Stannic oxide (SnO2) ($E_g$ = 3.6 eV) is a wide-gap material.

Cu1.95Zn1.1Sn0.96Se4 exhibits a band gap of 1.01 eV.

The accepted value for the band gap of CuGaSnSe4 is approximately 1.42 eV.

KInSnS4 has a 2.3 eV band gap.

CoSn is a metallic conductor, and has no band gap.

How wide is the band gap in tin(IV) nitride (Sn3N4)? It's 1.55 eV.

It takes approximately 0.64 eV to lift an electron across the band gap of SnSe0.7Te0.3.

La2SnSe5 is known to have a band gap of about 1.65 eV.

Another example is distrontium stannate, with a band gap of 4.6 eV.

Tl4Sn5S12 has a band gap of 1.51 eV.